Table 4. Band gap of some solids
Material	Eg (eV)
MgSiAs₂	1.83
SrSi₂O₂N₂	5.88